The gap in Cs4GeP4Se12 amounts to about 2.0 eV.

Tb4O4Se3 is known to have a gap of about 1.38 eV.

The gap in SrHgGeSe4 amounts to 2.42 eV.

What is the gap of PbS0.5Se0.5? It is 0.33 eV.

Consider BeSe, which has a gap of around 4.2 eV.

How wide is the gap in LaOCuSe? It's 2.8 eV.

For K4Hf3Se14, the gap is around 2.02 eV.

Nd2Se3 is a semiconductor whose gap is approximately 1.6 eV.

The gap in ZrSe2 amounts to approximately 1.2 eV.

The gap in Ag2ZrF2(SeO3)2 amounts to around 3.12 eV.